GeS0.79Se0.21 has a wider band gap (1.49 eV) than Bi2Se3 (0.27 eV).

SnMo6Se8 has no band gap: it is a metal.

For CsZnYSe3, the band gap is 2.41 eV.